| Material | E_g (eV) |
|---|---|
| chromium monotelluride (CrTe) | 0 |
| heptachromium tricarbide | 0 |
| YCrB4 | 0.2 |
| chromium orthovanadate | 2.6 |
| Cr3Os | 0 |
| CeCrB4 | 0 |
| CeCrGe3 | 0 |
| silver(I) chromate (Ag2CrO4) | 1.8 |
| C8Cs | 0 |
| CsAl0.33W1.67O6 | 3.5 |